BaPrCuS₃ exhibits a bandgap of 2.1 eV.

Eg(NaCu₂O₂) = 2.25 eV.

What is the bandgap of Rb₂CuCl₂Br₂? It is about 1.88 eV.

Going from CuSbPbS1.5Se1.5 to Cu2GeS1.2Se1.8, the bandgap rises from 1.06 eV to 1.26 eV.

The bandgap of Cu₃Au is 0 eV, as it is metallic.